PbTe is a narrow-gap material. Its band gap is about 0.31 eV.

CsPbBr1.2Cl1.8's band gap is about 2.65 eV.